Ni₂MnGa has no band gap: it is a metal.

PdGa₅ has no band gap: it is a metal.